Reported measurements

When AsH8C2NO3 (P21, 100 K) is measured, the unit cell is 9.12 Å³ per atom.
Researchers measured C10H8BCl2N2 (P-1, 100 K) and found that its unit cell is a = 6.899 Å, b = 8.749 Å, c = 9.278 Å.
Researchers measured BiBrO (P4/nmm) and found that its unit cell is a = 3.916 Å, c = 8.077 Å, 20.64 Å³ per atom.
Researchers measured Sr2PbGe2 (Cmmm) and found that its unit cell is a = 4.024 Å, b = 15.423 Å, c = 4.633 Å.
Researchers measured Rb2Mg2W3O12 (P213, 296 K) and found that its unit cell is a = 10.766 Å, 16.42 Å³ per atom.
When In2Co3S2 (R-3m) is measured, the unit cell is a = 5.317 Å, c = 13.666 Å, 15.93 Å³ per atom.
Researchers measured Au (Fm-3m) and found that its unit cell is a = 4.065 Å, 16.79 Å³ per atom.
Researchers measured CdHgO2 (C2/m) and found that its unit cell is 15.04 Å³ per atom.
When Sr2MnWO6 (P21/c, powder, 295 K) is measured, the unit cell is a = 5.68 Å, b = 5.672 Å.
Researchers measured Li2Ti2P3O12 (Pbcn, 290 K) and found that its unit cell is a = 12.034 Å, b = 8.579 Å, c = 8.679 Å, 11.79 Å³ per atom.
Researchers measured NaCaPO4 (Pna21) and found that its unit cell is a = 20.397 Å, b = 9.161 Å, c = 5.412 Å, 12.04 Å³ per atom.
When ReC5BrO5 (Pnma) is measured, the unit cell is a = 11.886 Å, b = 11.644 Å, c = 6.189 Å, 17.84 Å³ per atom.